| Crystal | E_g (eV) |
|---|---|
| Sm(FeGe)₂ | 0 |
| Li₂SrGeS₄ | 3.75 |